AlMo3
Band gap: 0 eV

BaAl2B2O7
Band gap: 6.19 eV

TaNi2Al
Band gap: 0 eV

Al0.2Ga1.8O3
Band gap: 4.79 eV

Al2Ru
Band gap: 0.3 eV

Pd2ZrAl
Band gap: 0 eV